The conduction band of Rb2Au2I6 lies about 1.11 eV above its valence band.

The band gap of RbBiS2 is approximately 1.36 eV.